Rh2Y3 is a metal ($E_g$ = 0 eV).

Ba2YTaO6 is characterized by a band gap of 4.6 eV.

YOs4P12 is a metal ($E_g$ = 0 eV).

Ba3Y4O9 has a band gap of approximately 5.59 eV.

$E_g$(LaS3Y) = 2.0 eV.

Take the band gap of YTiO3 to be 1.0 eV.

Another example is YCuTe2, with a band gap of approximately 0.6 eV.

What is the band gap of Ir3Y? It has none, as it is a metal.

The band gap in Cs2LiYBr6 amounts to 5.7 eV.

The band gap of YRuO3 is about 0.07 eV.